Another example is Ag0.5Ga0.5Ge0.5Se2, with a band gap of 1.86 eV. Another example is Ga2Se1.2Te1.8, with a band gap of approximately 1.3 eV.